Values from experiment

[measured] Yb(SiRh)2 (I4/mmm): Antiferromagnetic ordering (Néel) temperature of YbRh2Si2 with 3% of the Rh replaced by Fe (±10 mK), lowered from 70 mK in the undoped crystal: value = 50 mK
[measured] Nd2Zr2O7 (Fd-3m, powder): Néel temperature of the all-in-all-out antiferromagnetic order in Nd2Zr2O7 with 10% of the Nd replaced by La (370 mK without La): value = 330 mK
[measured] Nd2Zr2O7 (Fd-3m, powder): Néel temperature of the all-in-all-out antiferromagnetic order in Nd2Zr2O7 with 20% of the Nd replaced by La (370 mK without La): value = 240 mK